## Rb2P3Se6 (Pca21)
Experimental results
unit cell: a = 16.409 Å, b = 10.64 Å, c = 15.105 Å, 29.97 Å³ per atom

## C3H8ClNO4 (P21/c, 293 K)
Experimental results
unit cell: a = 8.1 Å, b = 8.269 Å, c = 9.997 Å

## Ti0.48Nb0.52N (Fm-3m, film)
Experimental results
unit cell: a = 4.33 Å

## LaRhGe3 (I4mm, 300 K)
Experimental results
unit cell: a = 4.423 Å

## C7H14NO2 (P-1, 296 K)
Experimental results
unit cell: 8.64 Å³ per atom

## FeTiO3 (R3c, powder, LiNbO3-type, hexagonal setting)
Experimental results
unit cell: c = 13.76 Å

## PbTiO2.8F0.2 (P4mm, 300 K)
Experimental results
unit cell: a = 3.908 Å, c = 4.126 Å

## ScNiGe (Pnma, powder)
Experimental results
unit cell: b = 4.076 Å

## Al2FeNi (Pm-3m)
Experimental results
unit cell: a = 2.89 Å

## EuAl4Si2Rh (P4/mmm, 295 K)
Experimental results
unit cell: a = 4.176 Å, c = 8.289 Å

## C16H10Br12 (P-1, 298 K)
Experimental results
unit cell: a = 8.258 Å, b = 8.483 Å, c = 10.85 Å

## Nd3CoGaS7 (P63, powder)
Experimental results
unit cell: a = 9.82 Å

## CuBi2O4 (P4/ncc, 290 K)
Experimental results
unit cell: a = 8.504 Å, c = 5.82 Å, 15.03 Å³ per atom

## HoCoO3 (Pnma)
Experimental results
unit cell: a = 5.416 Å, b = 7.375 Å, c = 5.144 Å, 10.27 Å³ per atom

## C10H5Cl2NO2 (P-1, 173 K)
Experimental results
unit cell: a = 7.5 Å, b = 8.402 Å, c = 8.732 Å

## Rb2NaFeF6 (Fm-3m, 293 K)
Experimental results
unit cell: a = 8.462 Å

## NbTeSe (P-3m1)
Experimental results
unit cell: a = 3.56 Å, c = 6.52 Å

## Tb3Co2.2Si1.8 (Cmcm)
Experimental results
unit cell: a = 4.097 Å, b = 10.244 Å, c = 12.71 Å

## ZrSe4Cl6 (Pccn)
Experimental results
unit cell: a = 10.803 Å, b = 10.917 Å, c = 10.384 Å, 27.83 Å³ per atom

## Ca3Co2O6 (R-3c, powder)
Experimental results
unit cell: a = 9.07 Å, c = 10.38 Å

## AgH6C5N3O2 (Fdd2, 120 K)
Experimental results
unit cell: a = 28.708 Å, b = 29.606 Å, c = 3.683 Å, 11.51 Å³ per atom

## Ca6Si6O19 (C2/c)
Experimental results
unit cell: 14.18 Å³ per atom

## C12H10Cl2N2O4Pd (P-1, 295 K)
Experimental results
unit cell: 11.43 Å³ per atom

## BaDyFeCuO5 (P4mm)
Experimental results
unit cell: a = 3.88 Å, c = 7.665 Å